| Material | $E_g$ (eV) |
|---|---|
| NaSbTe₂ | 0.47 |
| Na0.35K0.65AsSe2 | 2.01 |
| Hg₄Na | 0 |
| NaZrCuSe₃ | 1.0 |